C24H66N6O3Bi3I17's band gap is 1.59 eV. BiLa is a metal, with no band gap. Another example is BiOF, with a band gap of approximately 3.6 eV. For BiSCl, Eg = 1.89 eV.